NiWO₄ is known to have a band gap of 2.97 eV. Take the band gap of K₃WO₃F₃ to be around 4.3 eV. NaBiMoWO₈ is a wide-gap material. Its band gap is about 3.24 eV. Ag₂WO₄ is a wide-gap material with a band gap of about 3.21 eV.